It takes around 6.2 eV to lift an electron across the bandgap of Si4Al2O2N6.

SrAlGe is metallic, so its bandgap is 0 eV.